Bandgap
- SrCuO₂: 1.42 eV
- strontium tantalum oxynitride: 2.1 eV
- Sr₂ZnGe₂O₇: 4.31 eV
- Sr₂SnS₃F₂: 3.06 eV
- SrGeO₃ (Pm-3m): 2.7 eV
- strontium orthostannate: 4.6 eV